In the laboratory, CuO4Se (Pnma, on a powder) shows a Néel temperature of 34 K.
According to lab measurements, MnS (F-43m) has a Néel temperature of 100 K.
In the laboratory, Sr2CaIrO6 (P21/c) shows a Néel temperature of 58 K.
In the laboratory, Ba3Ta2NiO9 (P-3m1, roughly) shows a Néel temperature of 3.3 K.
According to lab measurements, LiV(SiO3)2 (C2/c, by nuclear magnetic resonance, on a powder) has a Néel temperature of 24 K.
According to lab measurements, CeCoSi (P4/nmm, roughly, of the Ce moments, from the electrical resistivity, on a polycrystal, for Ce) has a Néel temperature of 9.5 K.
In the laboratory, Ce2NiGa12 (P4/nbm, of the Ce moments, by magnetic susceptibility, on a single crystal, for Ce) shows a Néel temperature of 10 K.
In the laboratory, DyGeRh (Pnma, by magnetic susceptibility, on a polycrystal) shows a Néel temperature of 20.3 K.
In the laboratory, Pu2O3 (P-3m1) shows a Néel temperature of 19 K.
In the laboratory, YbMn2Ge2 (I4/mmm, roughly, of the Mn moments, by neutron diffraction, on a powder, for Mn) shows a Néel temperature of 510 K.
According to lab measurements, TbZn2 (Imma, where a modulated order sets in, by neutron diffraction) has a Néel temperature of 75 K.
In the laboratory, SrMnO3 (C2221, roughly, by magnetic susceptibility, on a polycrystal) shows a Néel temperature of 280 K.
According to lab measurements, Na0.5CoO2 (Pmmn, by NMR and magnetic susceptibility, on a powder) has a Néel temperature of 88 K.
According to lab measurements, PrPd2Si2 (I4/mmm, from the heat capacity, on a polycrystal) has a Néel temperature of 3 K.
In the laboratory, Mn3O6Re (P21/c, of the Mn moments, by magnetic susceptibility, on a polycrystal, for Mn) shows a Néel temperature of 109 K.
According to lab measurements, Ca4IrO6 (R-3c, by muon spin rotation, on a polycrystal) has a Néel temperature of 13.8 K.